Bandgap
- SrCu2O2: 3.3 eV
- strontium tin oxide: 4.16 eV
- strontium thiogallate (SrGa2S4): 4.4 eV
- Sr2SnS3F2: 3.06 eV
- strontium iron niobate (Sr2FeNbO6): 2.06 eV
- SrTmCuS3: 2.57 eV
- SrIr2: 0 eV
- distrontium copper trioxide: 1.5 eV
- strontium bismuth niobium oxide: 3.43 eV
- Sr2Mg(BO3)2: 7.21 eV